Sr₂InO₃CuSe has a bandgap of approximately 1.88 eV.

The bandgap of Zn0.07Ga0.93N0.93O0.07 is 2.89 eV.

The conduction band of Ga₄B₂O₉ lies about 4.46 eV above its valence band.

Another example is BaFe₂(PO₄)₂, with a bandgap of around 1.5 eV.

The valence and conduction bands of GdAl₃(BO₃)₄ are separated by around 7.08 eV.

BiB₂O₄(OH) has a 4.28 eV bandgap.

E_g(C₅H₆IN₃O₂) = 2.53 eV.

SiHO0.14 possesses a bandgap of 2.47 eV.

RbAu(IO₃)₄ has a bandgap of 2.5 eV.

Consider Lu₂SO₂, which has a bandgap of 4.48 eV.